Experiment gives YbPO4 (I41/amd, polycrystal, 98% dense, 293 K) a thermal conductivity of 11.71 W/(m K).
Experiments find that Te (P3121, polycrystal, subtracted, 295 K) has a thermal conductivity of 1.65 W/(m K).
Experiments find that MoTe2 (P63/mmc, film, 90 nm, in the basal plane, 295 K) has a thermal conductivity of 23.6 W/(m K).
Experiment gives PbBi4Te7 (P-3m1, in the basal plane, subtracted, 295 K) a thermal conductivity of 1.71 W/(m K).
Experiment gives PbTe (Fm-3m, 300 K) a thermal conductivity of 2 W/(m K).
Experiment gives FeCuO2 (R-3m, 301 K) a thermal conductivity of 8.6 W/(m K).
Experiments find that SrWO4 (I41/a, along c, at 303 K, by the laser flash method, on a single crystal) has a thermal conductivity of 2.95 W/(m K).
Experiments find that Ba3Zr2S7 (P42/mnm, in the basal plane, 295 K) has a thermal conductivity of 1.06 W/(m K).
Experiment gives Sr2IrO4 (I41/acd, polycrystal, 295 K) a thermal conductivity of 2 W/(m K).
Experiments find that MgAg0.97Sb0.99 (I-4c2, subtracted, 295 K) has a thermal conductivity of 0.6 W/(m K).
Experiment gives BaBiO3 (C2/m, 300 K) a thermal conductivity of 1.8 W/(m K).
Experiments find that EuAgSb (P63/mmc, polycrystal, subtracted, 300 K) has a thermal conductivity of 0.97 W/(m K).
Experiment gives Tb3Al1.5Ga3.5O12 (Ia-3d, 323 K) a thermal conductivity of 3.42 W/(m K).
Experiments find that Cs3Bi2Br9 (P-3m1, 300 K) has a thermal conductivity of 0.24 W/(m K).
Experiments find that ZnO0.956S0.044 (P63mc, film, along c, 295 K) has a thermal conductivity of 3 W/(m K).
Experiment gives ZrNiSn (F-43m, 300 K) a thermal conductivity of 8.8 W/(m K).
Experiments find that Zr0.7Ti0.3CoSb (F-43m, 300 K) has a thermal conductivity of 6.2 W/(m K).
Experiment gives Fe3O4 (Fd-3m, 300 K) a thermal conductivity of 6 W/(m K).
Experiments find that Pb0.8Sn0.2Te0.3Se0.7 (Fm-3m, subtracted, 295 K) has a thermal conductivity of 0.69 W/(m K).
Experiment gives Pb0.9Sn0.1Se (Fm-3m, subtracted, 295 K) a thermal conductivity of 1.19 W/(m K).
Experiments find that GeSe (Pnma, polycrystal, 300 K) has a thermal conductivity of 2.2 W/(m K).
Experiment gives Pb0.8Sn0.2Te0.6Se0.4 (Fm-3m, subtracted, 295 K) a thermal conductivity of 0.64 W/(m K).
Experiments find that Cu2CoSnSe4 (I-42m, polycrystal, 97% dense, 298 K) has a thermal conductivity of 1.6 W/(m K).
Experiment gives PbS (Fm-3m, polycrystal, 295 K) a thermal conductivity of 2.3 W/(m K).